MgTa2O6
Bandgap: 4.28 eV

CsTaGeS5
Bandgap: 1.99 eV